The gap of Lu0.5Yb0.5VO4 is 3.66 eV. Li2O2 (E_g = 3.0 eV) is a semiconductor.